Measured properties

Experiment gives CoTe2 (Pa-3, powder) a unit cell of a = 6.32 Å.
Experiment gives U13O34 (Amm2) a unit cell of a = 4.14 Å, b = 51.53 Å, c = 6.74 Å, 15.3 Å³ per atom.
Experiment gives H2C2NO (P21/c, 293 K) a unit cell of 9.7 Å³ per atom.
Experiments find that ErFe4B (P6/mmm) has a unit cell of a = 5.03 Å, c = 6.99 Å, 12.8 Å³ per atom.
Experiment gives K4Sn9 (P21/c, 293 K) a unit cell of 37.6 Å³ per atom.
Experiment gives Sn3BF9 (P21/c) a unit cell of 16.2 Å³ per atom.
Experiment gives SrCu0.99Co0.01O2 (Cmcm) a unit cell of a = 3.57 Å, b = 16.33 Å, c = 3.91 Å.
Experiment gives Gd2CCl (R-3m, powder) a unit cell of a = 3.69 Å, c = 20.31 Å.
Experiments find that BaZnAs2O7 (P21/c, 293 K) has a unit cell of 14.6 Å³ per atom.
Experiment gives NaCaNi2F7 (Fd-3m, cubic pyrochlore, Na/Ca disordered on A site) a unit cell of a = 10.28 Å.
Experiment gives Mg2FeH6 (Fm-3m, powder, cubic) a unit cell of a = 6.45 Å.
Experiments find that AlH10C3N6OF5 (P21/c, 298 K) has a unit cell of 8.3 Å³ per atom.
Experiments find that ZnO0.985F0.015 (P63mc, film) has a unit cell of a = 3.24 Å, c = 5.2 Å.
Experiments find that CeAu2Ge2 (I4/mmm, powder, 1.5 K) has a unit cell of a = 4.37 Å.
Experiments find that TaNbVTi (Im-3m, BCC solid solution) has a unit cell of a = 3.24 Å.
Experiments find that FeCO3 (R-3c) has a unit cell of a = 4.69 Å, c = 15.38 Å, 9.8 Å³ per atom.
Experiment gives BaRh2As2 (I4/mmm, tetragonal ThCr2Si2 type, 293 K) a unit cell of a = 4.06 Å, c = 12.8 Å.
Experiments find that UAsC4N2O6 (P-1, 176 K) has a unit cell of 16.6 Å³ per atom.
Experiments find that Cs4Re6S13 (C2/c) has a unit cell of 25.3 Å³ per atom.
Experiments find that CeInAu2 (Fm-3m) has a unit cell of a = 7.09 Å, 22.3 Å³ per atom.
Experiment gives C10H12N2 (P-1, 100 K) a unit cell of a = 5.55 Å, b = 7.93 Å, c = 9.99 Å.
Experiments find that SrSn(PO4)2 (C2/c) has a unit cell of a = 16.67 Å, b = 5.22 Å, c = 8.1 Å.
Experiment gives Ba7B12Ir12 (R-3m) a unit cell of a = 15.22 Å, c = 8.36 Å, 18.0 Å³ per atom.
Experiment gives K4V2O7 (C2/m, powder) a unit cell of a = 10.22 Å, b = 6.23 Å, c = 7.28 Å.